The valence and conduction bands of Cu2.07Zn1.06Ge0.86Si0.10Se4 are separated by 1.36 eV.

SiHO0.14's bandgap is 2.47 eV.

What is the bandgap of cerium disilicide? It has none, as it is a metal.

Take the bandgap of Si₂Sb₂Te₅ to be around 0.62 eV.